HgI (I4/mmm, 295 K): Relative frequency shift (1/ν)dν/dP of the A1g Hg-I stretching mode at 192 cm-1 of Hg2I2 per kbar of hydrostatic pressure, in the tetragonal phase below 9 kbar at room temperature (positive: stiffens on compression) | experimental | value 0.6 1e-3 1/kbar